Laboratory data

composition, source, unit cell
BaTe (Fm-3m), experimental, "a = 6.986 Å, 42.62 Å³ per atom"
K5H3S5O14 (C2/m), experimental, 15.94 Å³ per atom
"Mn3Ir0.2Co0.8Si (P213, 295 K)", experimental, a = 6.299 Å
BaZr4P6O24 (R-3), experimental, "a = 8.647 Å, c = 23.944 Å, 14.77 Å³ per atom"
"Y3Ni10Co3B2 (P6/mmm, 249 K)", experimental, "a = 4.97 Å, c = 10.915 Å"
Sb2S3O12 (P21/c), experimental, 12.96 Å³ per atom
"RbCuC2 (P42/mmc, powder, 10 K)", experimental, "a = 4.936 Å, c = 8.173 Å"
Na2B8O13 (P21/c), experimental, 10.60 Å³ per atom
"MnBr2 (P-3m1, film, 1 layer, 300 K)", experimental, a = 3.9 Å
"ZnH8C4N8Cl2 (P21/c, 293 K)", experimental, 12.12 Å³ per atom
"LuAlB4 (Pbam, 299 K)", experimental, "a = 5.905 Å, b = 11.444 Å, c = 3.51 Å, 9.88 Å³ per atom"
Cs(SbS2)2 (P-1), experimental, a = 6.367 Å
KAgP2O6 (P21/c), experimental, 14.85 Å³ per atom
"Gd0.95Eu0.05VO4 (I41/amd, nanostructure)", experimental, c = 6.342 Å
"Zn0.9943Mo0.0057O (P63mc, film)", experimental, "a = 3.256 Å, c = 5.211 Å"
"Sn0.986Sb0.014O2 (P42/mnm, doped, rutile)", experimental, "a = 4.729 Å, c = 3.18 Å"
"SiBr2 (C2/c, 250 K)", experimental, 34.42 Å³ per atom
SnHg6As4Br6 (P213), experimental, "a = 12.383 Å, 27.92 Å³ per atom"
"Fe1.5Ni1.5(PO4)2 (P21/c, 295 K)", experimental, "a = 5.959 Å, c = 10.306 Å"
"RbFeSiO4 (Ima2, 301 K)", experimental, "a = 8.828 Å, b = 9.348 Å, c = 5.454 Å"
Mn3O4 (I41/amd), experimental, "a = 5.763 Å, c = 9.456 Å, 11.22 Å³ per atom"
"MoN (P63mc, powder, hexagonal delta)", experimental, "a = 5.742 Å, c = 5.619 Å"
"SmAsS (Pnma, powder)", experimental, "a = 17.145 Å, b = 3.86 Å, c = 3.913 Å"
"CaFe2As2 (I4/mmm, tetragonal ThCr2Si2-type, 300 K)", experimental, "a = 3.887 Å, c = 11.758 Å"